With a band gap of about 1.0 eV, indium(III) telluride is a semiconductor. What is the band gap of Pt3In2? It has none, as it is a metal. Hg7InS6Cl5 is a semiconductor. Its band gap is 2.54 eV. How wide is the band gap in CuGa0.75In0.25Se2? It's 1.46 eV.